The gap in ZrSnS₃ amounts to 1.16 eV.

Cs2SnCl5.11Br0.89 exhibits a gap of 4.42 eV.

Another example is TiSnO₃, with a gap of 1.82 eV.

NpSn₃ has no gap: it is a metal.

What is the gap of Cs₂SnAs₂Se₉? It is 1.45 eV.

For BaHgSnS₄, $E_g$ = 2.77 eV.

Cu₆Sn₅ is a metallic conductor, and has no gap.

Ag₂BaSnSe₄ is a semiconductor whose gap is 1.42 eV.

SnC₂(SN)₂'s gap is approximately 3.37 eV.

Li₄CdSn₂S₇ is characterized by a gap of around 2.59 eV.